Energy gap
- Zn2In2O5: 2.9 eV
- Cu0.2Ag0.8InTe2: 0.93 eV